Barium chromate(VI) (BaCrO4) has a 2.63 eV bandgap. Ti0.99Sn0.01O2 is known to have a bandgap of about 3.32 eV. CsGeB3O7 has a bandgap of around 5.76 eV. (Al0.17Ga0.83)2O3 is a wide-gap material. Its bandgap is about 4.98 eV. Silver dimolybdate is known to have a bandgap of 2.63 eV. The bandgap in Zr2.86N3.52O0.48 amounts to approximately 1.75 eV. Take the bandgap of Ga4B2O9 to be around 4.46 eV. The accepted value for the bandgap of lithium metagermanate (Li2GeO3) is approximately 6.0 eV. The conduction band of praseodymium ruthenate (Pr2Ru2O7) lies about 0.25 eV above its valence band. The valence and conduction bands of Ti0.9532V0.0468O2 are separated by approximately 3.12 eV.